PbSe (Fm-3m): Approximate relative change of the rock-salt lattice constant from PbSe to Pb0.5Sn0.5Se at room temperature (negative means that Sn shrinks the lattice) | measured | value -1.01 %
VRu (Pm-3m, 110 K): Volume change of V0.51Ru0.49 at 110 K on going from the cubic CsCl type to the tetragonal low-temperature structure (positive is expansion) | measured | value 1.5 %
Si2Ni (Fm-3m, film): Out-of-plane contraction of the (111) interplanar spacing of NiSi2 under the tensile biaxial (111) strain imposed by epitaxy on Si(111) (nominal lattice mismatch about +0.46%); a positive value means the spacing shrinks | measured | value 0.4 %
Bi2Se3 (R-3m, surface, (0001) face, tetradymite, rhombohedral): change of top Se-Bi interlayer spacing d12 relative to bulk (synchrotron data) | measured | value 1.8 %
Hf (P63/mmc, 295 K): Increase in the frequency of the broad two-phonon Raman band of hcp Hf at 145 cm-1 (overtone of transverse acoustic phonons at the M and A points) between 0 and 35 GPa at room temperature (positive = stiffening). Compressed without a pressure medium, so not strictly hydrostatic | measured | value 15 %
In2O3 (Ia-3, powder): Volume reduction of In2O3 (positive means smaller), 5.7%, on going from Rh2O3(II)-type Pbcn to the primitive orthorhombic phase that appears above 40 GPa, identified in the authors' later paper as alpha-Gd2S3-type (Pnma) | measured | value 5.7 %
AlAs (F-43m): Decrease in volume of AlAs on transforming from zinc blende to the NiAs structure, at 7 GPa (±1%; positive means the high-pressure phase is smaller) | measured | value 17 %
CdO (Fm-3m, film): Approximate relative widening of the optical gap of a CdO film after a 30 min anneal in hydrogen gas, against a non-hydrogenated film; positive means wider, ascribed to conduction-band filling (Burstein-Moss); amounts of H and of O vacancies not given | measured | value 3 %
PbS (Fm-3m, 80 K): Approximate share of trace Sb atoms (at most 1e17 per cm3) that sit on S sites rather than Pb sites in S-rich p-type PbS (at least 1e18 holes per cm3), taken as the relative area of the anion-site line in the 119Sb emission Mössbauer spectrum | measured | value 20 %
SiB3 (Imma, 100 K): Expansion of lattice constant b (about 12.6 Å) relative to undoped β-SiB3 when Ge replaces 19.4% of the Si atoms (not B); positive is longer | measured | value 0.37 %
AlN (Fm-3m, powder): Volume decrease on going from wurtzite AlN to rocksalt AlN, for rocksalt recovered to ambient conditions (a = 4.045 A), as a percentage of the wurtzite volume; positive means rocksalt is denser | measured | value 21 %
Ni (Fm-3m, (001) face, 370 K): Change in the spacing between the first and second atomic layers of clean Ni(001), relative to the bulk spacing of 1.76 A (negative means contracted; uncertainty 0.5) | measured | value -3.2 %
InSb (F-43m, film): Share of N atoms on substitutional rather than interstitial sites in as-grown InSb(1-x)N(x) with roughly 2 to 2.6% N, from ion channelling (a lower bound) | measured | value 85.7 %
Cu (Fm-3m): Change of the first-to-second interlayer spacing at the Cu(110) surface, relative to the bulk spacing (negative is a contraction) | measured | value -10 %
Ca(FeAs)2 (I4/mmm, powder): Decrease of the tetragonal lattice constant c, relative to undoped CaFe2As2, when 9% of the Fe is replaced by Co (positive means contraction; c falls linearly with Co content) | measured | value 0.5 %
Re (P63/mmc, (0001) face): Change in the spacing between the third and fourth atomic layers of the clean Re(0001) surface, relative to the bulk spacing of 2.23 Å (negative is a contraction; uncertainty ±1%) | measured | value -1.7 %
LaS (Fm-3m, powder): Volume collapse of LaS at the pressure-induced NaCl (B1) to CsCl (B2) transition at 27-28 GPa, 1 - V(B2)/V(B1); positive means the volume shrinks | measured | value 9.5 %
Fe(SbS2)2 (Pnma): Shortening of the long Sb1-S1 contact across the Sb lone-pair space (3.524 A at ambient pressure) between 0 and 7.41 GPa hydrostatic pressure; positive means shorter | measured | value 10.24 %
In2O3 (R-3c, powder): Volume reduction (positive means denser) when Pbcn Rh2O3(II)-type In2O3 turns, above 40 GPa, into the primitive orthorhombic phase later identified as Pnma (alpha-Gd2S3 type); relative to Pbcn at the transition, not to R-3c | measured | value 5.7 %
Mg2SiO4 (Fd-3m): Shortening of the cubic lattice constant of ringwoodite between ambient pressure and 7.9 GPa of hydrostatic pressure (not uniaxial stress); positive means shorter | measured | value 1.3 %
PbF2 (Fm-3m, powder): Decrease in volume when cubic fluorite (beta) PbF2 transforms to the orthorhombic cotunnite (alpha) phase at 0.61 GPa (positive: the cotunnite phase is smaller) | measured | value 8.5 %
CsCl (Pm-3m): Relative change in sample length (cube root of the volume ratio, less one) when CsCl transforms on heating from the CsCl type (Pm-3m) to the rocksalt type (Fm-3m), starting at 475 degC at ambient pressure; positive means that rocksalt is larger | measured | value 5.4 %
AsS (P21/c): Greatest shortening of the contacts between As4S4 molecules in realgar under hydrostatic compression (not shear) of up to 5.40 GPa; positive means shorter, and the molecules themselves stay rigid | measured | value 12 %
Hf5Ge3 (P63/mcm, polycrystal): Share of the 14-coordinate Hf site (4d) occupied by V in Hf5Ge3 alloyed with a nominal 3 at.% V; the refinement puts V on this Hf site only, with none on the Ge site or the 6g Hf site | measured | value 14.2 %